Table 9. Band gap of some solids
Material	$E_g$ (eV)
Cs2SnI5.28Br0.72	1.29
BaScCuS3	2.06
InCuSnS4	1.52
Cu0.88Ga0.815Ge0.17S2	2.15
LaCu2Si2	0
CuGa0.95In0.05S2	2.41